With a bandgap of about 1.3 eV, KHfCuSe3 is a semiconductor. What is the bandgap of Pd2HfIn? It has none, as it is a metal. The accepted value for the bandgap of HfS1.81Te0.19 is around 0.88 eV. The accepted value for the bandgap of HfS1.66Se0.34 is approximately 1.73 eV. The bandgap of GaHf2 is 0 eV, as it is metallic. It takes about 1.13 eV to lift an electron across the bandgap of HfSe2. For AsHfOs, the bandgap is zero. Hf2InC is a metal ($E_g$ = 0 eV). CsHfCuSe3 is a semiconductor whose bandgap is about 1.2 eV. The accepted value for the bandgap of Cs2HfCl6 is approximately 5.6 eV.